Band gap
- K₂Au₄CdS₄: 2.79 eV
- KInSnS₄: 2.3 eV
- CdSc₂S₄: 2.3 eV
- BiS₂: 1.1 eV